formula, source, band gap [eV]
"Li2RuO3 (P21/m, monoclinic dimerized honeycomb (valence bond crystal), infrared reflectance with Tauc-Lorentz fit, 300 K)", experimental, 0.11
"Rb2AgPS4 (P-1, diffuse reflectance, 298 K)", experimental, 2.6
"Rb2Au2I6 (C2/m, powder, distorted double perovskite, monoclinic, powder absorption spectroscopy)", experimental, 1.11
"Zn0.85Co0.15O (P63mc, wurtzite, UV-Vis absorption)", experimental, 3.2
"Dy0.5Bi0.5VO4 (I41/amd, UV-visible diffuse reflectance)", experimental, 2.76
"WSe2 (P63/mmc, 2H)", experimental, 1.2
"ZnS (P63mc, film, optical transmission, 300 K)", experimental, 3.75
"BaCuSF (P4/nmm, optical measurement)", experimental, 3.2
"CsCu5Se3 (Pmma, optical absorption)", experimental, 1.4
"NiBr2 (R-3m, film, 1 layer, constant-current STS, 6 K)", experimental, 3.4
B (R-3m), experimental, 2.0
"BaSi(AgS2)2 (I-42m, powder, diffuse reflectance)", experimental, 2.2
"BaCu2SnSSe3 (P3121, film)", experimental, 1.55
"InGaSb2 (F-43m, Kane fit to electron masses measured by thermopower and Hall effect, 300 K)", experimental, 0.36
"Si0.059Ge0.926Sn0.015 (Fd-3m, diamond-type random alloy, photoluminescence, 293 K)", experimental, 0.71
"Na2Ta4O11 (R-3c, powder, UV-vis diffuse reflectance)", experimental, 4.1
"TaO2 (P42/mnm, film, spectroscopic ellipsometry (Mott gap))", experimental, 0.3
"GaP (F-43m, film, zinc blende, spectroscopic ellipsometry, 300 K)", experimental, 2.25
"HfS0.4Se1.6 (P-3m1, CdI2-type layered hexagonal, optical absorption, 300 K)", experimental, 1.35
"Cd(InTe2)2 (I-4, photocurrent spectroscopy, 295 K)", experimental, 1.2
"Fe2O3 (R-3c, nanostructure, hematite (alpha), UV-vis diffuse reflectance)", experimental, 2.07
"GaN0.94Sb0.06 (P63mc, film, optical absorption)", experimental, 1.89
"ZnO0.55S0.45 (P63mc, film, room-temperature optical absorption edge)", experimental, 2.6
"GaN0.999931C0.000069 (F-43m, film, photoluminescence excitation edge, 10 K)", experimental, 3.31